LiH₃(SeO₃)₂ is characterized by a band gap of around 4.9 eV.

GePb₄Se₅ (E_g = 0.35 eV) is a narrow-gap material.

Lithium indium diselenide is a semiconductor. Its band gap is 2.86 eV.

What is the band gap of Cd₄GeSe₆? It is approximately 1.77 eV.

Cadmium selenochromite is a semiconductor with a band gap of about 1.3 eV.

What is the band gap of Hg₃Se₂Br₂? It is around 2.22 eV.

Hg₂GeSe₄ is known to have a band gap of 1.17 eV.

The valence and conduction bands of magnesium selenide are separated by approximately 4.05 eV.

The valence and conduction bands of tin diselenide are separated by approximately 1.0 eV.

The conduction band of Tl₄SnSe₄ lies about 1.5 eV above its valence band.